Another example is BaMnSnS4, with a band gap of approximately 1.9 eV. Cs2SnCl2.97Br3.03 (E_g = 3.59 eV) is a wide-gap material. Nb2SnC has a band gap of 0 eV. It is a metal. SnI2(O3F)2 is a wide-gap material. Its band gap is 4.08 eV. The band gap in SnO2 amounts to approximately 3.6 eV. AgInSnSe4 is characterized by a band gap of approximately 0.94 eV.